BiLi is metallic, so its bandgap is 0 eV.

For BiRh, the bandgap is zero.

ErV2BiO8 is known to have a bandgap of about 2.63 eV.

SrBiClO2 exhibits a bandgap of about 3.5 eV.